Energy gap
- potassium fluoride (KF): 10.8 eV
- thorium nitride fluoride (ThNF): 3.0 eV
- LaFS0.25Se0.75: 2.28 eV
- silver monofluoride: 2.8 eV
- K2SbF2Cl3: 4.01 eV
- SnI2(O3F)2: 4.08 eV
- yttrium oxide fluoride: 7.2 eV
- lithium fluoride: 13.7 eV
- NdSF: 2.6 eV
- gallium trifluoride: 9.8 eV